| Material | Band gap (eV) |
|---|---|
| LaCd3P3 | 0.73 |
| CoP2 | 0.34 |
| Al1.04In0.96P2 | 2.3 |
| LaRhP | 0 |